La₂Co₂Se₂O₃ is characterized by an energy gap of about 1.4 eV. For Rb₂Cd(SeO₃)₂, Eg = 4.75 eV. InCuSeS's energy gap is 1.2 eV. Pb0.6Ge0.4Se exhibits an energy gap of approximately 0.4 eV.